Measurements on Ag2PHO4 (P3112) yield a unit cell of a = 6.19 Å, c = 9.015 Å, 12.46 Å³ per atom.